Reported measurements

formula & method & value [cm-1] \\
\hline
MoSe2 (R3m, 3-layer polytype, nanostructure, 2 layers): Frequency of the interlayer shear mode in a two-layer 3R-stacked MoSe2 sheet (a monolayer has no such mode) & experiment & 18 \\